- BeO (P42/mnm): Enthalpy of the transition from wurtzite (alpha) BeO to tetragonal P42/mnm (beta) BeO at about 2107 degC, H(beta) minus H(alpha); positive means the wurtzite form lies lower (uncertainty 10 cal/g): value (experimental) 56 cal/g